CdS (wurtzite) (Eg = 2.42 eV) is a semiconductor.

What is the band gap of AgHgPS4? It is 2.63 eV.

Sn2S3 possesses a band gap of 1.1 eV.

Consider CsGaS3, which has a band gap of 2.78 eV.

For Li2In2GeS6, Eg = 3.45 eV.

How wide is the band gap in Dy3GaS6? It's 2.8 eV.

TlS2 is a semiconductor. Its band gap is approximately 1.4 eV.

Cu0.735Ga0.71Ge0.285S2's band gap is 2.11 eV.

The band gap of Tl2S5 (1.5 eV) is narrower than that of Y2O2S (4.7 eV).